Values from experiment

According to lab measurements, Y2Si2O7 (P21/m) has a unit cell of 12.79 Å³ per atom.

According to lab measurements, SrV2P2H8O14 (Cc) has a unit cell of 9.52 Å³ per atom.

In the laboratory, Ag4TeSe (P212121) shows a unit cell of a = 4.433 Å, b = 7.234 Å, c = 7.968 Å.

In the laboratory, HoAuIn (P-62m, powder, 1.5 K) shows a unit cell of a = 7.619 Å, c = 3.857 Å.

According to lab measurements, Pr3SiSe2N3 (R-3) has a unit cell of a = 18.924 Å, c = 10.373 Å, 19.86 Å³ per atom.

In the laboratory, C4H5N3O5 (P-1, 170 K) shows a unit cell of a = 6.302 Å, b = 6.923 Å, c = 8.233 Å.

In the laboratory, C3H4O (P-1) shows a unit cell of 8.88 Å³ per atom.

In the laboratory, GaCoH24C4N2ClO6F6 (P21/m, 291 K) shows a unit cell of 9.17 Å³ per atom.

In the laboratory, RbCrClO3 (P21/c) shows a unit cell of 20.33 Å³ per atom.

In the laboratory, MnCo0.9Fe0.1Si (Pnma, 295 K) shows a unit cell of a = 5.844 Å, b = 3.697 Å, c = 6.872 Å.

According to lab measurements, CeAlSi (I41md, powder) has a unit cell of a = 4.251 Å, c = 14.571 Å.

According to lab measurements, SrGaSn (P63/mmc) has a unit cell of a = 4.552 Å, c = 18.664 Å, 27.91 Å³ per atom.

In the laboratory, Ba2ThCu2S5 (C2/m, 100 K) shows a unit cell of a = 13.562 Å, b = 4.116 Å, c = 9.355 Å.

In the laboratory, CdB5H9C2N2O9 (P21/c, 293 K) shows a unit cell of 9.50 Å³ per atom.

According to lab measurements, BN4S4F3 (P21/c) has a unit cell of 16.53 Å³ per atom.

According to lab measurements, RbC2N7O6 (P-1, 100 K) has a unit cell of 13.24 Å³ per atom.

According to lab measurements, C5H4O3 (P21/c, 120 K) has a unit cell of a = 5.108 Å, b = 5.854 Å, c = 16.014 Å.

In the laboratory, Ti0.5Hf0.5 (P63/mmc) shows a unit cell of a = 3.1 Å, c = 4.9 Å.

In the laboratory, Tb4Ti(SeO)4 (C2/m, powder, 295 K) shows a unit cell of a = 15.679 Å, c = 9.618 Å.

According to lab measurements, RbVBr3 (P63/mmc) has a unit cell of a = 7.408 Å, c = 6.28 Å, 29.85 Å³ per atom.

According to lab measurements, CaZnSn (P63mc) has a unit cell of a = 4.655 Å, c = 7.628 Å, 23.86 Å³ per atom.

According to lab measurements, Al2SiO5 (P-1) has a unit cell of 8.97 Å³ per atom.

According to lab measurements, MnHO2 (P21/c) has a unit cell of 8.45 Å³ per atom.

In the laboratory, CeSi2 (I41/amd) shows a unit cell of a = 4.156 Å, c = 13.84 Å.